Take the band gap of LaGaS₂O to be 3.0 eV. For Yb₂S₃, $E_g$ = 2.38 eV. With a band gap of 2.58 eV, Er₂S₃ is a semiconductor. AgLa₃GeS₇'s band gap is around 2.5 eV. Cu₂CdSiS₄ is characterized by a band gap of 2.45 eV. FeC₂(SN)₂ has a wider band gap (3.2 eV) than Cu₃LuS₃ (1.5 eV). Pd₁₆S₇ is a metal, with no band gap. Er₃GaS₆ has a band gap of 3.08 eV. GeS0.39Se0.61 is a semiconductor with a band gap of 1.33 eV.